CsCdSmSe3 is characterized by a forbidden gap of about 2.47 eV. CdCl2 is known to have a forbidden gap of 6.4 eV.